Reported measurements

Measurements on UB4 (P4/mbm, polycrystal, elastic) yield a Debye temperature of 686 K.

By experiment, one obtains for Re0.1Mo0.9 (Im-3m, calorimetric) a Debye temperature of 430 K.

By experiment, one obtains for CaGe3 (I4/mmm, calorimetric) a Debye temperature of 330 K.

Measurements on HfOs2 (P63/mmc, polycrystal, calorimetric) yield a Debye temperature of 318 K.

By experiment, one obtains for KLu(WO4)2 (C2/c, calorimetric) a Debye temperature of 303 K.

Measurements on ZrCoSb (F-43m, polycrystal, 96% dense, elastic) yield a Debye temperature of 376 K.

By experiment, one obtains for Dy (P63/mmc, from the elastic constants, on a single crystal) a Debye temperature of 190 K.

Measurements on SrNd2Al2O7 (I4/mmm, polycrystal, 99% dense, elastic) yield a Debye temperature of 590 K.

Measurements on CsBi2 (Fd-3m, calorimetric) yield a Debye temperature of 123 K.

Measurements on Ti3AlCN (P63/mmc, 99% dense, elastic) yield a Debye temperature of 795 K.

Measurements on Mo3Ge (Pm-3n, polycrystal, calorimetric) yield a Debye temperature of 510 K.

Measurements on MgAl2O4 (Fd-3m, elastic) yield a Debye temperature of 879 K.

By experiment, one obtains for CdNi3C (Pm-3m, calorimetric) a Debye temperature of 352 K.

Measurements on RuO2 (P42/mnm, calorimetric) yield a Debye temperature of 587 K.

Measurements on Sn4Ir (I41/acd, from the low-temperature specific heat, on a single crystal) yield a Debye temperature of 256 K.

By experiment, one obtains for Ti2AlC (P63/mmc, polycrystal, elastic) a Debye temperature of 741 K.

By experiment, one obtains for FeSe (P4/nmm, in the orthorhombic phase below about 90 K, from the low-temperature heat capacity, on a single crystal) a Debye temperature of 223 K.

Measurements on SrNi2P2 (Immm, calorimetric) yield a Debye temperature of 348 K.

By experiment, one obtains for Re3B (Cmcm, orthorhombic Re3B, centrosymmetric, calorimetric) a Debye temperature of 390 K.

By experiment, one obtains for H2 (P63/mmc, elastic) a Debye temperature of 111 K.

Measurements on Hf (P63/mmc, elastic) yield a Debye temperature of 240 K.

By experiment, one obtains for LiC6 (P6/mmm, calorimetric) a Debye temperature of 710 K.

Measurements on MgPd1.25Sb (F-43m, calorimetric) yield a Debye temperature of 287 K.

Measurements on CoAs (Pnma, orthorhombic MnP-type, calorimetric) yield a Debye temperature of 397 K.